Yb2S3 has a band gap of around 2.38 eV.

What is the band gap of YbNi2? It has none, as it is a metal.